| composition | unit cell, lab-measured |
|---|---|
| Sr2FeCuPb2O6 (Pmc21) | a = 12.211 Å, b = 5.523 Å, c = 5.46 Å, 15.34 Å³ per atom |
| Cs2Ba3P4O14 (P212121, 296 K) | a = 9.017 Å, b = 9.606 Å, c = 18.689 Å, 17.60 Å³ per atom |
| BaTiO3 (Pm-3m) | a = 4.009 Å, 12.89 Å³ per atom |
| ReTeS (F-43m, 296 K) | a = 10.044 Å, 21.11 Å³ per atom |
| Sr2MgH6 (P-3m1, powder, 293 K) | a = 5.561 Å, c = 4.171 Å |
| CaCO3 (P6522) | a = 7.29 Å, c = 25.302 Å, 12.94 Å³ per atom |
| PrH22C4O10Cl3 (P-1, 293 K) | 9.70 Å³ per atom |
| C10H8ClN3 (P-1, 100 K) | a = 3.775 Å, b = 10.059 Å, c = 12.012 Å |